Table 4. Band gap of some solids
Material	Eg (eV)
FeAsSe	0.6
FeSe2	0.9
FeGeU	0
Fe2SiS4	1.54